Ce3PtIn11 has a band gap of 0 eV. It is a metal. CeRh2As2 has a band gap of 0 eV. It is a metal. The conduction band of CeSbSe2O lies 0.6 eV above its valence band. Ce2RhIn8 has a band gap of 0 eV. It is a metal.